The valence and conduction bands of KPb₂Cl₅ are separated by around 4.79 eV.

What is the band gap of KHgC₄? It has none, as it is a metal.

KV₃O₈ is known to have a band gap of about 1.91 eV.

K₃Li₂Nb₅O₁₅'s band gap is approximately 3.2 eV.